Band gap
- AgBiO3: 0.87 eV
- BiSBr: 1.88 eV
- BiLi: 0 eV
- AgBi(PS3)2: 1.7 eV
- Bi4Ti3O12: 3.1 eV
- BiCuOS0.5Se0.5: 0.89 eV